composition	NMR chemical shift (measured) [ppm]
K2MoO4 (C2/m, relative to aqueous Na₂MoO₄, by magic-angle-spinning NMR, for Mo)	-18
SrSO4 (Pnma, relative to liquid CS₂, by solid-state NMR, for S)	330
ZnO (P63mc, relative to liquid water, for O)	-18